MnTe (P63mc, film) by measurement -> unit cell a = 4.472 Å, c = 7.342 Å
BiIO (P4/nmm, powder, 295 K) by measurement -> unit cell a = 3.99 Å, c = 9.21 Å
C16H12N8PdPtS4 (C2/m, 298 K) by measurement -> unit cell 14.33 Å³ per atom
SnCSNI (Pnma, 100 K) by measurement -> unit cell a = 7.958 Å, b = 4.345 Å, c = 14.149 Å